Experimental results

## SrCoO3 (Pm-3m, cubic perovskite)
Lab-measured results
unit cell: a = 3.836 Å

## CoRh2O4 (Fd-3m, powder)
Lab-measured results
unit cell: a = 8.495 Å